| formula | unit cell, measured |
|---|---|
| CoAg3(CN)6 (P-31m, powder, 300 K) | a = 7.03 Å, c = 7.12 Å |
| Nb3Pt (Pm-3n) | a = 5.15 Å |